GaS0.37Se0.63 is known to have a bandgap of 2.24 eV. E_g(Al0.9In1.1Se3) = 2.3 eV. The bandgap in thallium selenoiodide amounts to 1.86 eV. CsSmGeSe₄ possesses a bandgap of approximately 2.2 eV.